CeCu2Ge2 has a bandgap of 0 eV. It is a metal.

Another example is Cu2MgSn3S8, with a bandgap of about 1.65 eV.

For CuGaS0.5Se1.5, Eg = 1.87 eV.

CuSeTe is a metallic conductor, and has no bandgap.

Consider BiCuSO, which has a bandgap of 1.07 eV.

The valence and conduction bands of Cu2Ga2.4ZnS5.6 are separated by approximately 2.3 eV.